Mg3Sb1.4Bi0.6 has a 0.27 eV band gap. What is the band gap of Bi2TeO5? It is approximately 3.21 eV. The band gap in BiOBr0.625I0.375 amounts to around 1.84 eV. The valence and conduction bands of Bi4O5I2 are separated by approximately 2.18 eV.